Laboratory data

composition & method & value [Mbar] \\
\hline
W (Im-3m, 295 K): Volume compression of bcc W under hydrostatic pressure up to 100 kbar at room temperature: zero-pressure isothermal bulk modulus K0 = -V dP/dV (positive: the volume shrinks as pressure rises), from a Birch-Murnaghan fit to X-ray P-V data with K0' fixed at the ultrasonic value & experiment & 3.07 \\